Measured properties

composition, source, unit cell
"NaAl0.986Ga0.014Si (P4/nmm, 301 K)", lab-measured, "a = 4.122 Å, c = 7.363 Å"
K3TlF6 (Fd-3), lab-measured, "a = 17.86 Å, 17.80 Å³ per atom"
"C9H5ClOS (P21/c, 130 K)", lab-measured, 11.04 Å³ per atom
"CH7O4N7 (P-1, 293 K)", lab-measured, 9.66 Å³ per atom
"C5H6ON4 (P21/c, 120 K)", lab-measured, 9.53 Å³ per atom
"Ba2Cu2Te2P2O13 (C2/c, 293 K)", lab-measured, 13.79 Å³ per atom
"C20H21 (P-1, 100 K)", lab-measured, 9.24 Å³ per atom
"VS2 (P-3m1, monolayer, 1T (octahedral), phase I)", lab-measured, a = 3.25 Å
Li7P3S11 (P-1), lab-measured, 19.75 Å³ per atom
TbInAu (P-62m), lab-measured, "a = 7.691 Å, c = 3.951 Å, 22.49 Å³ per atom"
"CuAs7PS7Br (P21/c, 123 K)", lab-measured, 25.70 Å³ per atom
"Co1.25Ge (P213, 295 K)", lab-measured, a = 4.64 Å
"Zn4B6O13 (I-43m, 5 K)", lab-measured, "a = 7.473 Å, 9.07 Å³ per atom"
"SrCu2O3 (Cmmm, powder)", lab-measured, "a = 3.931 Å, b = 11.563 Å, c = 3.493 Å"
"Ba0.996La0.004Ti0.998Fe0.002O3 (P4mm, doped, tetragonal perovskite, 300 K)", lab-measured, "a = 3.992 Å, c = 4.031 Å"
LiNdGeO4 (Pbcn), lab-measured, "a = 5.096 Å, b = 11.923 Å, c = 5.399 Å, 11.72 Å³ per atom"